Take the band gap of copper(I) iodide to be approximately 3.0 eV. Another example is zinc iodate, with a band gap of approximately 3.9 eV. How wide is the band gap in silver bismuth tetraiodide (AgBiI₄)? It's around 1.72 eV. How wide is the band gap in Ag₃SI (β)? It's about 1.11 eV. Another example is NaAu(IO₃)₄, with a band gap of 2.6 eV. Caesium iodide has a 6.2 eV band gap.